| Crystal | $E_g$ (eV) |
|---|---|
| CeRu₄As₁₂ | 0.1 |
| SrRbFe₄As₄ | 0 |
| ZnSnAs₂ | 0.7 |
| MnAs | 0 |
| GaP0.5As0.5 | 2.03 |
| Cd3As1.32P0.68 | 0.23 |
| FeAs | 0 |
| CdAs₂ | 1.0 |
| Rb₃Ta₂AsS₁₁ | 2.21 |
| SbAs | 0 |